RbBiS2
Band gap: 1.36 eV

Rb4CuSb2Cl12
Band gap: 0.9 eV

Rb2AgPS4
Band gap: 2.6 eV

Rb2CdP2Se6
Band gap: 2.58 eV